The accepted value for the bandgap of Cs2SnCl2.57Br3.43 is about 3.51 eV.

LaBr3 has a bandgap of approximately 5.3 eV.

The bandgap of Ce3Br(SiS4)2 is approximately 2.82 eV.

How wide is the bandgap in Hg3AsS4Br? It's about 2.43 eV.

The bandgap of Cu6PS5Br is 2.2 eV.

With a bandgap of approximately 0.6 eV, Te2Br is a semiconductor.

Cs3Bi2Br6.75Cl2.25's bandgap is about 2.67 eV.

With a bandgap of around 5.41 eV, DyOBr is an insulator.

Cs2InAgBr6 is known to have a bandgap of 2.36 eV.

The accepted value for the bandgap of Nb3Br8 is 0.37 eV.